Experiments find that K2PtCl6 (Fm-3m, powder, cubic) has a highest zone-centre phonon of 346 cm⁻¹.
Experiment gives NiFe2O4 (Fd-3m, powder, spinel) a highest zone-centre phonon of 700 cm⁻¹.
Experiments find that Ba2ZnWO6 (Fm-3m, powder) has a highest zone-centre phonon of 822 cm⁻¹.
Experiment gives CoO (Fm-3m, at room temperature, by infrared reflectivity, on a single crystal) a highest zone-centre phonon of 336 cm⁻¹.
Experiment gives GaS (P63/mmc, layered hexagonal) a highest zone-centre phonon of 359 cm⁻¹.
Experiment gives Br (Cmce) a highest zone-centre phonon of 301 cm⁻¹.
Experiments find that Na5Dy(WO4)4 (I41/a, powder) has a highest zone-centre phonon of 935 cm⁻¹.
Experiments find that CaZnF4 (I41/a, scheelite, 300 K) has a highest zone-centre phonon of 474 cm⁻¹.
Experiment gives CsAuC2 (P4/mmm, powder) a highest zone-centre phonon of 1990 cm⁻¹.
Experiments find that BaBiO3 (C2/m, monoclinic distorted perovskite) has a highest zone-centre phonon of 570 cm⁻¹.
Experiments find that MgTi2O5 (Cmcm) has a highest zone-centre phonon of 784 cm⁻¹.
Experiment gives ErPO4 (I41/amd, 295 K) a highest zone-centre phonon of 1060 cm⁻¹.
Experiments find that NiS2 (Pa-3) has a highest zone-centre phonon of 490 cm⁻¹.
Experiment gives Nb2Cu3O8 (P-1, powder, 295 K) a highest zone-centre phonon of 886 cm⁻¹.
Experiment gives GaAs (F-43m, nanostructure) a highest zone-centre phonon of 268 cm⁻¹.
Experiments find that TaP (I41md, non-centrosymmetric body-centred tetragonal (NbAs type), 300 K) has a highest zone-centre phonon of 411 cm⁻¹.
Experiment gives Zr1.0104Hf0.0097Si0.9709P0.0073O4 (I41/amd) a highest zone-centre phonon of 1010 cm⁻¹.
Experiment gives Zn3As2 (P42/nmc, nanostructure, 12 K) a highest zone-centre phonon of 254 cm⁻¹.
Experiments find that CuInSe2 (I-42d, film, chalcopyrite, 300 K) has a highest zone-centre phonon of 216 cm⁻¹.